Values from experiment

In the laboratory, YbIr3Si7 (R-3c, powder, rhombohedral, for Yb, 1.5 K) shows an ordered moment of 1.51 μB. According to lab measurements, ErFe6Ga6 (I4/mmm, for Fe, 2 K) has an ordered moment of 1.9 μB. In the laboratory, BaFe2As2 (Fmmm, orthorhombic, antiferromagnetic, for Fe) shows an ordered moment of 0.89 μB. In the laboratory, NdGaCo4 (P6/mmm, for Nd, 2 K) shows an ordered moment of 3 μB. According to lab measurements, CeRu2Ge2 (I4/mmm, for Ce) has an ordered moment of 1.96 μB. According to lab measurements, DyNiGe (Pnma, powder, for Dy, 1.65 K) has an ordered moment of 7.54 μB. In the laboratory, HoTiSi (P4/nmm, give or take 0.3, at 2 K, by neutron diffraction, on a powder, for Ho) shows an ordered moment of 9.4 μB. In the laboratory, NdMnGe (P4/nmm, powder, for Nd, 2 K) shows an ordered moment of 3 μB. According to lab measurements, Sr2Mn2O5 (Pbam, at 20 K, by neutron diffraction, on a powder, for Mn) has an ordered moment of 3.44 μB. According to lab measurements, KFeCl3 (Pnma, powder, for Fe, 4.2 K) has an ordered moment of 4.1 μB. According to lab measurements, UAs (Fm-3m, for U) has an ordered moment of 2.2 μB. In the laboratory, Mn5Ge3 (P63/mcm, roughly, the larger of two Mn sites, at 5 K, by neutron diffraction, on a powder, for Mn) shows an ordered moment of 3.32 μB. In the laboratory, PrMnGe (P4/nmm, powder, for Mn, 280 K) shows an ordered moment of 2.48 μB. In the laboratory, NiCr2O4 (Fddd, powder, for Ni, 2 K) shows an ordered moment of 1.83 μB. According to lab measurements, Nd1.6La0.4Zr2O7 (Fd-3m, for Nd) has an ordered moment of 1.25 μB. According to lab measurements, Tb3Co3.25Al0.75 (Cmcm, for Co, 1.5 K) has an ordered moment of 0.28 μB. In the laboratory, CsCoO2 (C2/c, at 2 K, by neutron diffraction, on a powder, for Co) shows an ordered moment of 3.09 μB. According to lab measurements, Cu2Te2Cl2O5 (P-4, for Cu, 2 K) has an ordered moment of 0.88 μB. In the laboratory, Nb(FeGe)6 (P6/mmm, powder, for Fe, 2 K) shows an ordered moment of 2.05 μB. In the laboratory, DyNiAl (P-62m, for Dy, 2 K) shows an ordered moment of 8.2 μB. In the laboratory, CuCr2Se4 (Fd-3m, for Cr) shows an ordered moment of 2.64 μB. In the laboratory, Fe2As (P4/nmm, for Fe) shows an ordered moment of 1.28 μB. According to lab measurements, Mn2FeReO6 (P21/c, powder, for Fe, 1.5 K) has an ordered moment of 4.86 μB. According to lab measurements, LuFe2 (Fd-3m, C15 cubic Laves, for Fe) has an ordered moment of 1.7 μB. In the laboratory, Sr2Fe3S2O3 (Pbam, powder, for Fe, 2 K) shows an ordered moment of 3.6 μB. According to lab measurements, U2Fe3Ge (P63/mmc, hexagonal ternary Laves phase with Kagome lattice, for U) has an ordered moment of 0.5 μB. In the laboratory, LiFeW2O8 (C2/c, powder, monoclinic wolframite-type double tungstate, for Fe, 5 K) shows an ordered moment of 4.2 μB. In the laboratory, Zr0.9Fe6Sn6 (P6/mmm, for Fe, 2 K) shows an ordered moment of 2.3 μB. In the laboratory, Ba6Cr2S10 (P-62c, powder, hexagonal, dimerized face-sharing CrS6 chains, for Cr, 4 K) shows an ordered moment of 1.03 μB. In the laboratory, FePO4 (Pnma, at 2 K, by neutron diffraction, on a powder, for Fe) shows an ordered moment of 4.15 μB. In the laboratory, TbAs (Fm-3m, at a low temperature, by neutron diffraction, for Tb) shows an ordered moment of 7.7 μB. According to lab measurements, Cr0.45Pt0.55Te2 (P-3m1, for Cr, 2 K) has an ordered moment of 2.25 μB.